Consider CuGa0.25In0.75Se2, which has a bandgap of 1.13 eV.

Ga4SnSe7 is characterized by a bandgap of around 2.55 eV.

ThGa2 is a metal (E_g = 0 eV).

CuGaS1.5Se0.5 exhibits a bandgap of around 2.29 eV.

The valence and conduction bands of CdGa2S4 are separated by 3.44 eV.

GaS's bandgap is approximately 2.5 eV.

AgGaO2 (β) is a semiconductor whose bandgap is about 2.18 eV.

Ga5V2 is metallic, so its bandgap is 0 eV.

AgGa0.5In0.5Se2 is a semiconductor whose bandgap is about 1.4 eV.

The bandgap of CdGaInS4 is about 2.58 eV.